{"formula": "Li0.8Fe0.2OHFeSe (P4/nmm, powder, tetragonal, alternating anti-PbO-type layers, 2.5 K)", "source": "experimental", "unit cell": "a = 3.779 Å, c = 9.16 Å"}
{"formula": "CaCu2S2 (P-3m1, film)", "source": "experimental", "unit cell": "a = 3.949 Å, c = 6.52 Å"}